The valence and conduction bands of Ag2Mo3Te3O16 are separated by around 2.85 eV.

SrTa2O6 (orthorhombic) is a wide-gap material. Its band gap is 4.4 eV.

How wide is the band gap in barium molybdate(VI) (BaMoO4)? It's around 4.43 eV.

The band gap in scandium sesquioxide amounts to about 6.0 eV.

$E_g$(Mn(SbO2)2) = 2.65 eV.

NaBi3O4Cl2 is a wide-gap material whose band gap is around 3.04 eV.

The band gap in dilithium peroxide (Li2O2) amounts to about 3.0 eV.

With a band gap of 5.4 eV, zinc orthosilicate is an insulator.

Silver molybdate (Ag2MoO4) is known to have a band gap of 3.38 eV.

With a band gap of 4.1 eV, lithium tungstate is a wide-gap material.